Values from experiment

[lab-measured] LaNbO4 (C2/c, powder, 293 K): Longer tetrahedral (Nb,Sb)-O1 bond length, averaged over Nb and Sb on their shared site, in monoclinic LaNbO4 with 10% of Nb replaced by Sb, at 20 °C: value = 1.9049 A
[lab-measured] CoTe2 (Pnnm): In-plane lattice constant a of bulk CoTe2 in the octahedral 1T structure (CdI2 type, P-3m1) instead of the Pnnm marcasite structure; absolute value, not a difference: value = 3.791 A
[lab-measured] TaC (Fm-3m, (001) face): Displacement of the first-layer C atoms of TaC(001) from their bulk positions along the surface normal (positive is outward, toward the vacuum): value = 0.09 A
[lab-measured] La2NiO4 (Cmce, film, 12 nm, 300 K): Lattice constant along the long stacking axis, normal to the NiO2 planes, under nominal +1.0% tensile biaxial strain in those planes (on SrTiO3, pseudo-tetragonal a = 3.905 Å against the source's bulk 3.868 Å): value = 12.62 A
[lab-measured] CaSiO3 (P-1): Mean (Si,Ge)-O bond length at tetrahedral site T2 (28.1% Ge on that site) in wollastonite with 40% of all Si replaced by Ge; an average over Si and Ge: value = 1.643 A
[lab-measured] FeSe2 (Pnnm, 116 K): Lattice constant c (Pnnm) at 116 K under 3.64 GPa, the cold end of a cooling run at nearly constant pressure (3.5501 A at 197 K and 3.68 GPa; the change on cooling is within uncertainty): value = 3.5512 A
[lab-measured] BaO2 (I4/mmm, powder, 290 K): Average O-O bond length of the dioxygen anions at 290 K, with 41.2% of Ba replaced by K (the bond shortens as K is added): value = 1.439 A
[lab-measured] SrTiO3 (Pm-3m, film): Largest cubic lattice constant in a set of N-doped SrTiO3 films with 1-3% N relative to O (0.030-0.089 N per formula unit), expanded from 3.905 A in undoped bulk; anion vacancies and substrate strain in the thinner films also contribute: value = 3.919 A
[lab-measured] C22H14 (P-1, powder): Lattice constant c (longest axis) of pentacene at 0.88 GPa hydrostatic pressure, down from 14.615 A at ambient pressure: value = 14.31 A
[lab-measured] Pt (Fm-3m): Change of the top interlayer spacing of clean Pt(111) from the bulk spacing, by ion scattering (positive: outward expansion; uncertainty 0.02 A): value = 0.03 A
[lab-measured] VTe2 (P-3m1): Distance along c by which Se atoms sit closer to the fully occupied V plane than Te atoms do (Te height minus Se height), in 1T V1.10Se0.42Te1.58, where 21% of the Te is replaced by Se and 0.10 excess V lies between the layers: value = 0.33 A
[lab-measured] CoPdO2 (R-3m, along a, 300 K): In-plane lattice constant a under 9.9 GPa of hydrostatic pressure at room temperature, down about 1.7% from 2.8304 A at ambient pressure: value = 2.7817 A
[lab-measured] Ca1.5Sr0.5RuO4 (I41/acd, surface, (001) face, layered perovskite, tetragonal, rotated octahedra, 300 K): inward vertical displacement of top Ca/Sr layer relative to bulk: value = 0.13 A
[lab-measured] CeO2 (Fm-3m, powder, 295 K): Mean Nd–O first-shell distance around Nd on the Ce site in CeO2 with 15 mol% Nd and compensating oxygen vacancies (longer than the mean Ce–O distance of 2.3581 Å in the same sample): value = 2.467 A
[lab-measured] LaGaO3 (R-3c, powder, 1140 K): Lattice constant a (hexagonal axes) of high-temperature rhombohedral R-3c LaGaO3 with 27% of La replaced by Nd, measured at 1140 K; the value itself, not a change, and it includes thermal expansion: value = 5.5523 A
[lab-measured] CaO (Fm-3m, powder, 295 K): Cd-O nearest-neighbour bond length in rock-salt CaO with 90% of the Ca replaced by Cd, at room temperature: value = 2.35 A
[lab-measured] C2H8N2 (P21/c, 296 K): Lattice constant c of 1,2-diaminoethane phase III (a pressure-frozen P21/c polymorph, Z=2, distinct from the ambient-pressure form) under 0.2 GPa at 296 K: value = 7.262 A
[lab-measured] Ba(FeAs)2 (I4/mmm, (001) face, 17 K): Surface relaxation: spacing between the outermost As layer and the Fe layer below it on the cleaved (001) surface ended by a 2×1 half layer of Ba, contracted from the bulk 1.34 A (error 0.04 A): value = 1.2 A
[lab-measured] Ni3S4 (Fd-3m, powder, 295 K): Mean Ni-S bond length (+/-0.02 A, averaged over tetrahedral and octahedral Ni) in FeNi2S4, where Fe replaces one Ni in three of Ni3S4 on octahedral sites; it shortens as Fe content rises: value = 2.22 A
[lab-measured] B (R-3m, 293 K): Hexagonal lattice constant a of alpha-boron under a hydrostatic pressure of 21 GPa at 293 K, down from 4.9065 A at ambient pressure: value = 4.762 A
[lab-measured] LaTiO3 (Pm-3m, film): Out-of-plane pseudocubic lattice parameter c of a (001) LaTiO3 film under -1.6% biaxial strain (negative is compressive; in-plane a = 3.905 Å on SrTiO3; bulk pseudocubic parameter 3.97 Å): value = 4.015 A
[lab-measured] MnTe (P63/mmc, powder, 250 K): Lattice constant c of antiferromagnetic MnTe at 250 K under 0.3 GPa hydrostatic pressure: 6.677 A, down from 6.685 A at ambient pressure and 250 K: value = 6.677 A
[lab-measured] Bi2Se3 (C2/m, powder): Lattice constant b (unique axis) of monoclinic C2/m beta-Bi2Se3 under a pressure of 13.5 GPa at room temperature: value = 3.829 A
[lab-measured] CdAl2S4 (I-4, powder, 300 K): Lattice constant a under 9.9 GPa of hydrostatic pressure, down from 5.541 Å at 1 atm: value = 5.252 A
[lab-measured] TiAl3 (I4/mmm): Measured lattice constant a of TiAl3 in the metastable cubic L12 (Pm-3m) structure; the same work gives a = 3.851 Å and c = 8.612 Å for tetragonal D022 (I4/mmm): value = 3.967 A
[lab-measured] WO3 (P21/c, nanostructure, P21/n setting): Lattice constant c, in the P21/n setting, of monoclinic WO3 with nominal 3 mol% Zn (7.68 A undoped): value = 7.71 A
[lab-measured] AlPO4 (P3121): Lattice constant a of low-cristobalite AlPO4 (C2221, 4 formula units per cell), the value itself and not a difference; berlinite (3 formula units per cell) has a = 4.944 A and c = 10.950 A: value = 7.084 A
[lab-measured] TiO2 (P21/c, powder): Lattice constant b of baddeleyite-type (P21/c) TiO2 with half of the Ti replaced by Zr, under a pressure of 14.2 GPa at room temperature (not a zero-pressure value): value = 4.995 A
[lab-measured] Al (Fm-3m, film, 295 K): Nearest-neighbour Ti-Al distance around substitutional Ti in fcc Al with 5 at.% Ti, at room temperature (absolute bond length, +/- 0.01 A): value = 2.79 A
[lab-measured] TiO2 (I41/amd): Lattice constant c of TiO2 in the brookite structure (Pbca); anatase has a = 3.785 A and c = 9.514 A: value = 5.145 A
[lab-measured] Cr3Pt (Pm-3n, polycrystal): Cubic lattice constant of A15 Cr3Pt at the Pt-rich end of its composition range, where the Cr excess is least. More Cr in place of Pt shrinks the cell from this value to 4.684 A at the Cr-rich end. The phase spans at most 76.5 to 83.0 at.% Cr; the exact compositions for the two values are not stated: value = 4.708 A
[lab-measured] Fe (Im-3m, polycrystal, 295 K): Average distance from a substitutional Cr atom to its second-shell neighbours in bcc Fe containing 6.2 at.% Cr, by Cr K-edge EXAFS at room temperature: value = 2.88 A